Pr2Ru2O7 (Eg = 0.25 eV) is a narrow-gap material.

SrRu4Sb12 is a metallic conductor, and has no band gap.

La3Ru8B6 is a metallic conductor, and has no band gap.

The band gap of RuSi is around 0.26 eV.

For RuS1.96, Eg = 1.38 eV.

For YRu2B2C, the band gap is zero.

Cr5Ru3 has a band gap of 0 eV. It is a metal.

URuAl is a metal, with no band gap.

ZrRuP has no band gap: it is a metal.

Consider Al2Ru, which has a band gap of 0.3 eV.